V is a metal, with no gap.

Sr₄V₂(Se₂O₇)₃ is a semiconductor whose gap is 2.66 eV.